Table 4. Band-gap energy of some solids
Material	$E_g$ (eV)
LaFe₄Sb₁₂	0
LaS0.513Se0.487F	2.35
LaZn₁₁	0
La₆Ni₆P₁₇	0
lanthanum hafnium oxynitride	3.35
KCuLa₂S₆	2.4